The band gap is 0 eV for LaCo2P2, 3.9 eV for La3NbO7, 4.07 eV for Ba3LaNb3O12 and 0 eV for LaSb2.